The valence and conduction bands of HoNi0.92Sb are separated by approximately 0.15 eV.

HoB6 is metallic, so its band gap is 0 eV.

HoNbO4 is a wide-gap material. Its band gap is around 4.93 eV.

Ho2Al3Si2 is a metal, with no band gap.

Ho has no band gap: it is a metal.

The accepted value for the band gap of SrHgSnS4 is about 2.72 eV.